What is the gap of FeNb2O6? It is 2.08 eV.

Er2Fe3Si5 is a metal (Eg = 0 eV).

What is the gap of Fe2As? It has none, as it is a metal.

Another example is Bi2FeCrO6, with a gap of approximately 1.5 eV.

SrFe4As12 has no gap: it is a metal.

PtFe is metallic, so its gap is 0 eV.

TlFeSe2 is a semiconductor with a gap of 0.68 eV.

Bi3Fe is a metal, with no gap.

Fe2SiSe4's gap is about 0.66 eV.

ZnFe4CoO8 is a semiconductor. Its gap is 1.31 eV.